LaRu2As2
Band gap: 0 eV

CrAsRh
Band gap: 0 eV

Yb2Ni12As7
Band gap: 0 eV

As3W2
Band gap: 0 eV